Another example is Ag₂BaGeSe₄, with a band gap of around 1.57 eV.

Ag₈GeTe₆ has a band gap of around 0.43 eV.

E_g(Ag₂CdGeS₄) = 2.32 eV.

It takes 3.55 eV to lift an electron across the band gap of TaAgSe₂O₇.

AgRhO₂'s band gap is 1.7 eV.

Consider AgGaGe₂Se₆, which has a band gap of 2.15 eV.

The band gap of NaAg₂ is 0 eV, as it is metallic.

Ag₂GeS₃ has a 1.98 eV band gap.

AgAlGeSe₄ is characterized by a band gap of about 2.02 eV.

It takes 1.95 eV to lift an electron across the band gap of Ag₆PS₅Br.